Values from experiment

## TiO2 (P42/mnm, film): Magnetic moment per N atom substituting for O in room-temperature ferromagnetic N-doped rutile TiO2 films (approximate; N content not stated in the abstract)
Measured results
value: 0.9 muB per substituted N atom